NbB₂ is a metal (E_g = 0 eV). Mg₁₀Ir₁₉B₁₆ has no band gap: it is a metal. Nb₅SiB₂ has no band gap: it is a metal. The band gap of TiB₂ is 0 eV, as it is metallic.